Sb1.59Cr0.41Te3 (R-3m, film) | experimental | unit cell c = 30.18 Å